| Material | Band-gap energy (eV) |
|---|---|
| LiEuAsS3 | 2.0 |
| KEuGeS4 | 1.71 |
| TlS | 0.9 |
| PuS | 0.24 |
| Ba3S(GeOS3) | 3.63 |
| Fe2GeS4 | 1.36 |
| TlGaS2 | 2.45 |
| LaS0.254Se0.746F | 2.28 |
| Li2TeS3 | 1.95 |
| TiS3 | 1.07 |